Ti₃GaO has no band gap: it is a metal.

LaO is a metal (E_g = 0 eV).

Sr₂MgWO₆ possesses a band gap of around 3.6 eV.

Sr₂CeIrO₆ is known to have a band gap of about 0.3 eV.